NiGa2S4 exhibits a band gap of 1.5 eV. Na4SnS4 is characterized by a band gap of about 3.25 eV.